composition	unit cell (experimental)
C7H11NOS (P-1, 292 K)	8.99 Å³ per atom
Sr3CrN4 (Pbca, 293 K)	a = 9.565 Å, b = 11.168 Å, c = 10.197 Å, 17.02 Å³ per atom